Cerium(III) telluride (Ce₂Te₃) is known to have a bandgap of 1.2 eV. The bandgap of Ce₃Sn is 0 eV, as it is metallic. What is the bandgap of CeCuAl₃? It has none, as it is a metal. CeV₂BiO₈ exhibits a bandgap of 1.69 eV.